ZrNi2Sn is a metal (E_g = 0 eV).

Consider Ni(HO)2, which has a band gap of 3.5 eV.

La7Ni3 is a metal, with no band gap.

MoNiP has a band gap of 0 eV. It is a metal.

Ni3Ga is a metal (E_g = 0 eV).

The band gap of U3Bi4Ni3 is approximately 0.1 eV.

Consider LiNiO2, which has a band gap of 0.4 eV.

What is the band gap of LaNiAsO? It has none, as it is a metal.

MgNi3C is a metal (E_g = 0 eV).

YbNi4P2 is a metallic conductor, and has no band gap.